LaMg is a metallic conductor, and has no bandgap. $E_g$(LaGaO3) = 4.4 eV. La3Sn5 is a metallic conductor, and has no bandgap. LaNi2 is a metallic conductor, and has no bandgap. LaCuGa3 is a metallic conductor, and has no bandgap. The conduction band of LaCl3 lies 7.0 eV above its valence band. For La3Rh4Sn13, the bandgap is zero. LaSi2 is a metallic conductor, and has no bandgap. The bandgap of LaNi is 0 eV, as it is metallic. LaFe4P12 is a metallic conductor, and has no bandgap.